Laboratory data

## Te4Bi6Cl20 (P-1)
Experimental results
unit cell: a = 7.39 Å, b = 8.75 Å, c = 13.89 Å

## CoAl0.5Fe1.5O4 (Fd-3m)
Experimental results
unit cell: a = 8.34 Å

## LaIr2Si2 (P4/nmm, powder)
Experimental results
unit cell: a = 4.19 Å, c = 9.94 Å

## Cs3Sb2Cl9 (Pnma, orthorhombic beta phase, Pnma setting, 293 K)
Experimental results
unit cell: a = 18.65 Å, c = 13.06 Å

## KNaSnF6 (Pna21)
Experimental results
unit cell: a = 11.8 Å, b = 6 Å, c = 8.12 Å, 16.0 Å³ per atom

## TaS2 (Fmm2)
Experimental results
unit cell: a = 3.29 Å, b = 22.5 Å, c = 5.68 Å, 35.1 Å³ per atom

## H3CN2O (C2/c, 295 K)
Experimental results
unit cell: 7.3 Å³ per atom

## Hg5GaInTe8 (F-43m)
Experimental results
unit cell: a = 12.57 Å